- V2AlC (P63/mmc, polycrystal, elastic): Debye temperature (measured) 696 K
- C (Fd-3m, elastic): Debye temperature (measured) 2244 K
- SrGa0.2Al0.8Ge (P6/mmm, calorimetric): Debye temperature (measured) 293 K
- CdCr2Se4 (Fd-3m, polycrystal, calorimetric): Debye temperature (measured) 237 K
- Mn (I-43m, polycrystal, elastic): Debye temperature (measured) 485 K
- LaNiPO (P4/nmm, polycrystal, calorimetric): Debye temperature (measured) 300 K
- LaH2 (Fm-3m, calorimetric): Debye temperature (measured) 348 K
- Fe2SiO4 (Pnma, elastic): Debye temperature (measured) 511 K